UO2 (Fm-3m) by measurement -> Young's modulus 221 GPa
Ti0.9557In0.0443 (P63/mmc) by measurement -> Young's modulus 124.1 GPa
HfB2.6 (P6/mmm, film) by measurement -> Young's modulus 541 GPa
Mg2.99Y0.01Sb2 (P-3m1) by measurement -> Young's modulus 40.5 GPa
Lu2SiO5 (C2/c, polycrystal, 295 K) by measurement -> Young's modulus 176 GPa
CoCu2SnSSe3 (I-42m, 97% dense, 295 K) by measurement -> Young's modulus 53.4 GPa
Cu2Ga0.1Ge0.9Se3 (Imm2, 295 K) by measurement -> Young's modulus 53.5 GPa
LiYF4 (I41/a) by measurement -> Young's modulus 92 GPa
Y0.98Ca0.02CrO3 (Pnma, 295 K) by measurement -> Young's modulus 260.5 GPa
Ni3Sn4 (C2/m, 293 K) by measurement -> Young's modulus 133.3 GPa
MgB2 (P6/mmm, ceramic) by measurement -> Young's modulus 272.5 GPa
ReB2 (P63/mmc, hexagonal ReB2 type, 295 K) by measurement -> Young's modulus 661 GPa
Tb (P63/mmc) by measurement -> Young's modulus 55.7 GPa
Gd2Zr2O7 (Fd-3m) by measurement -> Young's modulus 236 GPa
Al4Cu9 (P-43m) by measurement -> Young's modulus 155 GPa
Cu (Fm-3m, fcc, 300 K) by measurement -> Young's modulus 127.8 GPa